For Bi2InNbO7, E_g = 2.7 eV.

Sr2TaInO6 is a wide-gap material whose band gap is about 3.84 eV.

The band gap of CsInTe2 is approximately 2.16 eV.

It takes approximately 2.58 eV to lift an electron across the band gap of CdGaInS4.

E_g(TlInSe2) = 1.21 eV.

E_g(KInSn2S6) = 2.17 eV.